For copper gallium sulfide, the band gap is 2.43 eV.

ScCuS2 is a semiconductor with a band gap of about 2.05 eV.

For copper nickel tin selenide (Cu2NiSnSe4), $E_g$ = 1.1 eV.

LaNi4Cu is a metallic conductor, and has no band gap.

Consider Cu0.75Ag0.2InTe2, which has a band gap of 0.93 eV.

The valence and conduction bands of dicopper telluride are separated by approximately 1.04 eV.